For Zr5Re24, the band gap is zero.

E_g(CsCuZrS3) = 1.42 eV.